The valence and conduction bands of Bi2Te2S are separated by about 0.22 eV. Another example is VS4, with a forbidden gap of 1.0 eV.